Experimental results

formula & method & unit cell \\
\hline
Na2ZnGeO4 (Pc) & experiment & 13.3 Å³ per atom \\
C7H6O2S5 (P21, 293 K) & experiment & 13.1 Å³ per atom \\
Ce0.83La0.17O1.915 (Fm-3m) & experiment & a = 5.46 Å \\
CeIr2Sn2 (P4/nmm, polycrystal) & experiment & a = 4.5 Å \\
Cu0.05TiS2 (Fd-3m) & experiment & a = 9.78 Å \\
C12H8F2OS (P-1, 150 K) & experiment & 10.3 Å³ per atom \\
Ba4Sm2Cu2O9 (P-4n2) & experiment & a = 12.05 Å, c = 3.86 Å, 16.5 Å³ per atom \\
ErHSe (P-6m2) & experiment & a = 3.79 Å \\
Ni0.97Co0.03Sb0.88As0.11Bi0.01S (P213) & experiment & a = 5.91 Å \\
Cs2KCrF6 (Fm-3m) & experiment & a = 9 Å, 18.2 Å³ per atom \\
ZrFe1.8Co0.2 (Fd-3m) & experiment & a = 7.05 Å \\
C8H10Cl2O2Ru (P-1, 150 K) & experiment & 10.2 Å³ per atom \\
Ge0.95Sn0.05Te (R3m) & experiment & c = 10.69 Å \\
KO (Cmce) & experiment & a = 6.74 Å, b = 7 Å, c = 6.48 Å, 19.1 Å³ per atom \\
YCo0.493Ge2 (Cmcm) & experiment & a = 4.1 Å, b = 16.03 Å, c = 4.01 Å \\
Tl8Sb21As19Pb4S68 (P1) & experiment & 24.5 Å³ per atom \\
DyFeO3 (Pnma, powder, orthorhombic perovskite, Pbnm setting, 300 K) & experiment & a = 5.3 Å, b = 5.6 Å, c = 7.62 Å \\
MnAgO4 (P21/c) & experiment & 14.0 Å³ per atom \\
Y2MnFeO6 (Pnma, 6 K) & experiment & a = 5.68 Å, b = 7.5 Å, c = 5.27 Å \\
P2PdO6 (Pmna) & experiment & a = 12.47 Å, b = 4.57 Å, c = 4.23 Å, 13.4 Å³ per atom \\
NbSiAs (P4/nmm) & experiment & a = 3.49 Å, c = 7.9 Å \\
Rb2WCl6 (Fm-3m, 293 K) & experiment & a = 9.96 Å, 27.4 Å³ per atom \\
Bi0.92Sb0.08 (R-3m, rhombohedral A7) & experiment & a = 4.54 Å, c = 11.86 Å \\
CeCu2Ge2 (I4/mmm, powder, 1.5 K) & experiment & a = 4.14 Å, c = 10.16 Å \\